The band gap is 3.21 eV for Ti0.995V0.005O2, 4.98 eV for (Al0.17Ga0.83)2O3, 3.54 eV for K₂Ti₄O₉, 3.6 eV for Sr₂MgWO₆, 2.6 eV for RbPb₂Nb₃O₁₀, 1.2 eV for Ca₂FeOsO₆, 1.38 eV for Tb₄O₄Se₃, 8.0 eV for Li₂O, 1.8 eV for Ag₂GeO₃ and 4.97 eV for MgMoO₄.